| compound | value [K], measured |
|---|---|
| Ti (P63/mmc): Temperature of the transformation between hcp (alpha) and bcc (beta) Ti, taken on cooling from bcc to hcp (uncertainty 6 K); on pulse heating it appears about 20 K higher | 1152 |
| HfB2 (P6/mmm, powder): Superconducting transition temperature of HfB2 with 3% of the Hf replaced by V (Hf0.97V0.03B2); undoped HfB2 does not superconduct above 1 K | 7.31 |
| YFe3 (R-3m): Curie temperature (ferrimagnetic order) of Y1-xGdxFe3 with all Y replaced by Gd (x = 1, GdFe3), against 569 K for YFe3, both quoted from earlier work | 729 |
| CrSiTe3 (R-3): Ferromagnetic Curie temperature with all the Si of CrSiTe3 replaced by Ge (isostructural CrGeTe3), from the zero-field specific-heat peak; up from 32.68 K in CrSiTe3 | 64.9 |